The valence and conduction bands of copper(II) metaborate are separated by around 4.0 eV. Take the band gap of YCrB4 to be 0.2 eV. Boron phosphide has a band gap of approximately 2.0 eV. What is the band gap of YSeBO2? It is 3.45 eV. UIr3B2 is a metal ($E_g$ = 0 eV). The band gap of ThOs3B2 is 0 eV, as it is metallic.